YbV₂BiO₈
Energy gap: 2.6 eV

NdHfO₂N
Energy gap: 3.4 eV

Sr₂CrNbO₆
Energy gap: 2.36 eV

cobalt chromite (CoCr₂O₄)
Energy gap: 2.5 eV

KH₃(SeO₃)₂
Energy gap: 4.88 eV

CaCuO₂
Energy gap: 1.5 eV

cadmium oxide
Energy gap: 0.84 eV

lithium metatantalate (LiTaO₃)
Energy gap: 4.7 eV

CrFeO₃
Energy gap: 1.67 eV

lead hexaferrite
Energy gap: 2.3 eV